It takes 1.38 eV to lift an electron across the bandgap of Cs2TiI2Br4.

CsZnHoTe3 has a wider bandgap (2.12 eV) than Bi2BrIO2 (1.86 eV).

HoFeO3 is a semiconductor whose bandgap is around 2.07 eV.

What is the bandgap of Cu3HoS3? It is about 1.65 eV.

Ho is a metal (Eg = 0 eV).